Ag₂BaSiSe₄ is characterized by a band gap of 1.83 eV.

Consider Ba₂In₂O₅, which has a band gap of 2.94 eV.

Consider BaCd₂P₂, which has a band gap of 1.46 eV.

BaTi(PO₄)₂ is a wide-gap material whose band gap is approximately 3.8 eV.

Ba₂Mo₁₅Se₁₉ is a metallic conductor, and has no band gap.

For BaFe₂As₂, the band gap is zero.